Measured properties

When BiTeBr (P3m1, 298 K) is measured, the formation enthalpy is -127.2 kJ/mol.
When PtAs2 (Pa-3, powder, 298 K) is measured, the formation enthalpy is -175.7 kJ/mol.